Bandgap
- P (black): 0.3 eV
- Na3InP2: 1.37 eV
- As0.19P0.81: 0.2 eV
- Eu3In2P4: 0.5 eV
- GaInP2: 1.9 eV
- scandium orthophosphate: 7.2 eV
- Cu3PS3Se: 2.06 eV
- cobalt diphosphide: 0.34 eV
- Ag6Ge10P12: 0.76 eV
- RbPbPSe4: 2.07 eV